[experimental] HfS2 (P-3m1, 1T, 300 K): highest zone-centre phonon = 337.4 cm⁻¹
[experimental] BiTeBr (P3m1, ambient-pressure layered phase, BiTeI type, 300 K): highest zone-centre phonon = 152 cm⁻¹
[experimental] Ba3MgNb2O9 (P-3m1): highest zone-centre phonon = 789 cm⁻¹
[experimental] LiCoO2 (R-3m, rhombohedral layered): highest zone-centre phonon = 595 cm⁻¹
[experimental] CsGeBr3 (R3m, powder): highest zone-centre phonon = 160 cm⁻¹
[experimental] In1.06Ga0.94As2 (F-43m): highest zone-centre phonon = 255 cm⁻¹
[experimental] YAsO4 (I41/amd): highest zone-centre phonon = 896 cm⁻¹
[experimental] LiNbZnO4 (P4322, powder): highest zone-centre phonon = 816.1 cm⁻¹
[experimental] Ge0.83Sn0.17 (Fd-3m): highest zone-centre phonon = 287 cm⁻¹
[experimental] Ga (Cmce): highest zone-centre phonon = 246 cm⁻¹
[experimental] KMgF3 (Pm-3m, at room temperature, by far-infrared reflectivity, on a single crystal): highest zone-centre phonon = 457 cm⁻¹
[experimental] P (Cmce, few layer, black phosphorus): highest zone-centre phonon = 465 cm⁻¹
[experimental] Bi2Se3 (R-3m): highest zone-centre phonon = 172.5 cm⁻¹
[experimental] Sb2Te3 (R-3m, film, layered quintuple-layer crystal): highest zone-centre phonon = 167.2 cm⁻¹
[experimental] GaSe (P-6m2): highest zone-centre phonon = 306 cm⁻¹
[experimental] BaTiO3 (R3m): highest zone-centre phonon = 522 cm⁻¹
[experimental] LiCNO (R-3m): highest zone-centre phonon = 2180 cm⁻¹
[experimental] Na4ReN3 (Cc, powder): highest zone-centre phonon = 936 cm⁻¹
[experimental] InAs (F-43m, polycrystal): highest zone-centre phonon = 215 cm⁻¹
[experimental] Ti0.95Hf0.05O2 (I41/amd, nanostructure): highest zone-centre phonon = 636.1 cm⁻¹
[experimental] C3H7NO2S (P212121): highest zone-centre phonon = 3166 cm⁻¹
[experimental] NaSeCN (Pnma, powder): highest zone-centre phonon = 2101 cm⁻¹
[experimental] C5FeO5 (C2/c, 120 K): highest zone-centre phonon = 2116 cm⁻¹
[experimental] CsBr (Pm-3m, film): highest zone-centre phonon = 74 cm⁻¹